Fe2SiSe4 is characterized by a band gap of 0.66 eV.

With a band gap of approximately 2.62 eV, Cu2BaSiSe4 is a semiconductor.

For LaSi5, the band gap is zero.

SrMg3SiN4 exhibits a band gap of around 3.9 eV.